| Material | E_g (eV) |
|---|---|
| Gd₂MoO₆ | 3.28 |
| Sr₂MoO₄ | 0 |
| strontium iron molybdenum oxide (Sr₂FeMoO₆) | 0 |
| Dy₂Mo₂O₇ | 0.17 |
| vanadyl molybdate (VMoO₅) | 1.6 |
| molybdenum ditelluride (MoTe₂) | 1.0 |